For Ga0.997B0.003Se, $E_g$ = 1.96 eV.

Consider In0.82Ga0.18As, which has an energy gap of around 0.54 eV.

FeGa2.466Al0.534's energy gap is around 0.35 eV.

For Li0.95Zn0.05Ge1.95Ga0.05N3, the energy gap is about 3.81 eV.